Table 6. Gap of some solids
Material	$E_g$ (eV)
PdPAs	0.45
MoP2	0